SmHfO2N is known to have a band gap of 2.85 eV.

Consider zinc germanium nitride (ZnGeN2), which has a band gap of 3.3 eV.